Reported measurements

- CaFe2As2 (Fmmm, orthorhombic to collapsed tetragonal (ThCr2Si2-type), 50 K): orthorhombic to collapsed tetragonal on increasing pressure; lower bound of the 350-400 MPa range: value (experimental) 350 MPa
- Li3Sb (P63/mmc, powder): Applied pressure at which hexagonal Li3Sb (P63/mmc) was seen to start transforming to the denser cubic Fm-3m phase at room temperature; only a small amount converts. Lowest pressure reported, applied by pressing powder in a steel die (not truly hydrostatic), with X-ray diffraction after release: value (experimental) 60 MPa